{"formula": "Hg2Os2O7 (Fd-3m, by magnetic susceptibility, on an aggregate of small crystals)", "source": "measured", "Néel temperature [K]": 88}
{"formula": "BaCoO2 (P3121, by magnetic susceptibility, on a powder)", "source": "measured", "Néel temperature [K]": 335}